thallium monoselenide (TlSe)
Band-gap energy: 0.74 eV

SnS0.4Se1.6
Band-gap energy: 1.41 eV

Cd3Se3O10
Band-gap energy: 4.39 eV

BaBiSe3
Band-gap energy: 0.9 eV

Ag8SiSe6
Band-gap energy: 0.97 eV

AgFeSe2
Band-gap energy: 0.23 eV